Vanadium (V) is metallic, so its band gap is 0 eV. Ba3(VO4)2 is a wide-gap material. Its band gap is 3.8 eV.